KSnAs
Gap: 0.65 eV

zinc metastannate (ZnSnO3)
Gap: 3.5 eV

C16H22Br6F2N2Sn
Gap: 2.58 eV

Na4SnSe4
Gap: 2.17 eV

Cs2HgSn3Se8
Gap: 1.96 eV

KSnSb
Gap: 0.54 eV